IrZn2
Bandgap: 0 eV

GeIrZr
Bandgap: 0 eV

CeIr2B2
Bandgap: 0 eV

distrontium iridium tetroxide
Bandgap: 0.62 eV